composition & method & value [at.% Si] \\
\hline
Ta2Co (I4/mcm, polycrystal): Extent of Si substitution for Co in Ta2Co at 900 °C: the CuAl2-type (I4/mcm) structure is reported to persist as a continuous solid solution from Ta2Co to Ta2Si. The value is the highest Si content measured in that phase, in at.% of all atoms (with 63.4 at.% Ta, the rest Co); the lowest measured was 6.2 at.% & experiment & 33.2 \\
YAl2 (Fd-3m, polycrystal, 773 K): Maximum solid solubility of Si in the cubic Laves phase YAl2 at 773 K, in atomic percent of all atoms (upper limit of Si uptake before Y-Al-Si ternary phases form) & experiment & 0.9 \\